La₂PbSe₄ possesses a forbidden gap of 1.26 eV. It takes about 1.55 eV to lift an electron across the forbidden gap of Cu₂PbGeS₄. Pb₃P₂S₈ has a 2.4 eV forbidden gap. RbPb₂Br₅ has a 3.51 eV forbidden gap. With a forbidden gap of approximately 0.31 eV, PbTe0.6Se0.35S0.05 is a narrow-gap material. What is the forbidden gap of CsPbBr2.4Cl0.6? It is approximately 2.41 eV. For CsPbBr1.8Cl1.2, $E_g$ = 2.53 eV. For Pb₂V₃Se₅O₁₈, $E_g$ = 3.14 eV. Sb₂PbO₆ is a wide-gap material whose forbidden gap is 3.54 eV. Pb0.83Sn0.17Se is a narrow-gap material. Its forbidden gap is 0.11 eV.